Some typical values of the bandgap are 1.0 eV for Fe2Mo3O8, 0 eV for ScMo6S8, 4.5 eV for NaAl(MoO4)2, 4.43 eV for BaMoO4, 4.25 eV for Pb2MoO5 and 3.0 eV for MoO3.